| Compound | Eg (eV) |
|---|---|
| nickel dibromide (NiBr2) | 3.5 |
| ErNi0.96Sb | 0.1 |
| trinickel tellurate (Ni3TeO6) | 2.6 |
| NpIr2 | 0 |
| NpOs2 | 0 |
| tetrapotassium hexaniobate | 3.3 |